Laboratory data

Measurements on RbAg2Fe(VO4)2 (P-3, powder, 293 K) yield a unit cell of a = 5.48 Å, c = 7.38 Å.

By experiment, one obtains for SrAg5 (P6/mmm) a unit cell of a = 5.64 Å, c = 4.63 Å, 21.3 Å³ per atom.

Measurements on SiO2 (Cc) yield a unit cell of 14.7 Å³ per atom.

By experiment, one obtains for Sr2Ru0.8Ti0.2O4 (I4/mmm, body-centred tetragonal K2NiF4 type, 300 K) a unit cell of a = 3.88 Å, c = 12.7 Å.

Measurements on TiO2 (P42/mnm, powder, rutile) yield a unit cell of a = 4.58 Å, c = 2.96 Å.

By experiment, one obtains for SmS (Fm-3m) a unit cell of a = 5.97 Å.

By experiment, one obtains for EuAuP (P63/mmc) a unit cell of a = 4.31 Å, c = 8.26 Å.

By experiment, one obtains for Sm4FeGa9.5Ge2.5 (Im-3m) a unit cell of a = 8.66 Å.

Measurements on LaPtSi (I41md) yield a unit cell of c = 14.54 Å.

Measurements on C6H6Cl2FeO7 (C2/c, 293 K) yield a unit cell of 11.1 Å³ per atom.

Measurements on SiNi2 (Pnma) yield a unit cell of a = 4.99 Å, b = 3.72 Å, c = 7.03 Å, 10.9 Å³ per atom.

By experiment, one obtains for SnO2 (P42/mnm) a unit cell of a = 4.74 Å, c = 3.19 Å, 11.9 Å³ per atom.

Measurements on BaAlAu (P213) yield a unit cell of a = 6.96 Å.

By experiment, one obtains for Ag8SnSe6 (Pmn21) a unit cell of a = 7.92 Å, b = 7.82 Å, c = 11.05 Å.

Measurements on CH7N7O4 (P-1, 293 K) yield a unit cell of b = 7.36 Å.

Measurements on NdRuAsO (P4/nmm, powder, ZrCuSiAs type, tetragonal, 300 K) yield a unit cell of a = 4.07 Å, c = 8.29 Å.